PtCoO2 is a metal (Eg = 0 eV).

CoTa2 is a metallic conductor, and has no band gap.